Experimental results

## Cs2CuCl4 (I4/mmm, along c, 2 K)
Measured results
saturation moment per atom: 0.1457 μB

## CoMnCrAl (Fm-3m, 5 K)
Measured results
saturation moment per atom: 0.225 μB

## CrNb3S6 (P6322, sqrt3 x sqrt3 Cr-intercalated 2H-NbS2, 2 K)
Measured results
saturation moment per atom: 0.268 μB

## FeCo2Ge (Fm-3m, polycrystal)
Measured results
saturation moment per atom: 1.498 μB